Values from experiment

compound & method & unit cell \\
\hline
ReRh3 (P63/mmc) & experiment & a = 2.717 Å, c = 4.345 Å \\
SnS (Pnma, film) & experiment & b = 3.975 Å \\
GaMo4S8 (F-43m) & experiment & a = 9.74 Å \\
Na2U2SiO8F2 (I41/amd) & experiment & a = 6.975 Å, c = 18.31 Å, 14.85 Å³ per atom \\
Ag0.788Sb0.788Cd0.424S2 (C2/c, 295 K) & experiment & b = 4.406 Å \\
Tl2PtCl6 (Fm-3m, powder, 298 K) & experiment & a = 9.779 Å \\
Cs2NaFeF6 (Fm-3m) & experiment & a = 8.739 Å, 16.68 Å³ per atom \\
Hg2PO3F (Ibam, 298 K) & experiment & a = 9.406 Å, b = 12.145 Å, c = 8.567 Å, 17.48 Å³ per atom \\
InBr3 (C2/m) & experiment & a = 6.646 Å, b = 11.641 Å, c = 6.633 Å \\
Fe3Ni (Im-3m) & experiment & a = 2.869 Å \\
Sr2Nb2O7 (Cmc21) & experiment & a = 3.933 Å, b = 26.726 Å, c = 5.683 Å \\
CuBiP2Se6 (R-3, 293 K) & experiment & a = 6.559 Å, c = 79.385 Å, 24.65 Å³ per atom \\
Sr1.85Ta15O32 (R-3) & experiment & a = 7.774 Å, c = 35.162 Å \\
Mg2PH7O8 (P21/c, 293 K) & experiment & 8.60 Å³ per atom \\
GaAg (Pm-3m) & experiment & a = 3.171 Å, 15.94 Å³ per atom \\
In0.96004Bi0.03996 (I4/mmm, 78 K) & experiment & c = 4.997 Å \\
CuAs7PS7Br (P21/c, 123 K) & experiment & a = 9.63 Å, b = 13.295 Å, c = 13.738 Å \\
Fe0.98Ir0.02Si (P213, 295 K) & experiment & a = 4.492 Å \\
ScBO3 (R-3c) & experiment & a = 4.748 Å, c = 15.262 Å, 9.93 Å³ per atom \\
CdSe (P63mc, wurtzite) & experiment & c = 7.02 Å \\
Nb2Cd2O7 (Fd-3m) & experiment & a = 10.37 Å, 12.67 Å³ per atom \\
AgSbF6 (Ia-3) & experiment & a = 9.85 Å, 14.93 Å³ per atom \\
SnO (Cmc21) & experiment & a = 5 Å, b = 5.72 Å, c = 11.12 Å, 19.88 Å³ per atom \\
LiCaCoF6 (P-31c, powder) & experiment & c = 9.783 Å \\
Na10CaSn12 (I-43m, 293 K) & experiment & a = 11.185 Å, 30.42 Å³ per atom \\
Sm2Si5Ru3 (P4/mnc) & experiment & a = 10.747 Å, c = 5.695 Å, 16.44 Å³ per atom \\
SrLi2Ta2O7 (I4/mmm) & experiment & a = 3.95 Å, c = 18.2 Å, 11.83 Å³ per atom \\
CeAs (Fm-3m) & experiment & a = 6.06 Å, 27.82 Å³ per atom \\
Rb5Bi4 (C2/m, 293 K) & experiment & a = 12.945 Å, b = 5.785 Å, c = 12.018 Å \\
Ba3CoNb2O9 (Pm-3m, 295 K) & experiment & a = 4.089 Å \\
Mg2.97Mn0.03Sb0.99Bi1Te0.01 (P-3m1) & experiment & a = 4.586 Å, c = 7.285 Å \\
RbCON4H (P-1, 298 K) & experiment & 14.21 Å³ per atom \\